Experiments find that Mn3O4 (I41/amd, with c a hard axis, at 4.2 K, from static magnetic measurements, on a single crystal) has a magnetic anisotropy constant of -1.6 MJ/m³.